Band gap
- BaAu2S2: 2.49 eV
- ScAu: 0 eV
- gold: 0 eV
- Au0.5Pt0.5: 0 eV
- KPAuSe3: 1.93 eV
- caesium auride: 2.5 eV